Mg3P2 ($E_g$ = 1.6 eV) is a semiconductor. ZnPS3's forbidden gap is 3.4 eV.